Table 2. Band gap of some solids
Material	Eg (eV)
K0.8Ti1.73Li0.27O4	3.79
gadolinium titanate (Gd2Ti2O7)	3.5
Y0.667Cu3Ti4O12	1.8
BaTi(PO4)2	3.8
trititanium aluminide	0
Ti0.95Zr0.05O2	2.81